Task: give the experimental result for FeAs2 (Pnnm, for ⁷⁵As, at room temperature, by spin-echo nuclear quadrupole resonance, on a coarse powder, for As).
Answer: NQR frequency 71.05 MHz

Task: give the experimental result for CuS (Cmcm, for ⁶³Cu, at the site with the higher frequency, at 4.2 K, by nuclear quadrupole resonance, on a powder, for Cu).
Answer: NQR frequency 14.88 MHz